PrOs4P12 is a metal ($E_g$ = 0 eV). For PrSi2, the bandgap is zero. Pr3WO6Cl3 is characterized by a bandgap of about 3.34 eV. PrSF has a bandgap of around 2.6 eV. For PrO2, the bandgap is about 2.0 eV. PrAg2In is a metal ($E_g$ = 0 eV). The bandgap of PrAu2Si2 is 0 eV, as it is metallic. Consider PrFeO3, which has a bandgap of 1.99 eV. What is the bandgap of PrCu2Si2? It has none, as it is a metal. Po is metallic, so its bandgap is 0 eV.